E_g(Bi2Mo2O9) = 3.1 eV. Ho4O4Se3 is a semiconductor with a gap of around 1.34 eV.